| Crystal | Bandgap (eV) |
|---|---|
| Li2ZnGeSe4 | 2.5 |
| ThSeO | 1.65 |
| K2Mg0.5Zn2.5Se4 | 3.06 |
| Na6ZnSe4 | 3.0 |
| TlSbP2Se6 | 1.68 |
| ReSeS | 1.39 |